composition & method & unit cell \\
\hline
Rb3Mn2Cl7 (I4/mmm) & experiment & a = 5.089 Å, c = 26.146 Å, 28.21 Å³ per atom \\
C3H6O5N6 (P-1, 173 K) & experiment & 9.96 Å³ per atom \\
Mn2VGa (Fm-3m, polycrystal) & experiment & a = 5.905 Å \\
Zr6V7Al5 (P63/mmc, 295 K) & experiment & a = 5.295 Å, c = 8.669 Å \\
Ba5Er8Zn4O21 (I4/m) & experiment & a = 13.718 Å, c = 5.69 Å, 14.09 Å³ per atom \\
Cu3Sb0.95Sn0.05S4 (I-42m, 300 K) & experiment & a = 5.384 Å, c = 10.763 Å \\
Gd2InGe2 (P4/mbm, 120 K) & experiment & a = 7.339 Å, c = 4.23 Å \\
C3H3O2N4I (P-1, 150 K) & experiment & 13.07 Å³ per atom \\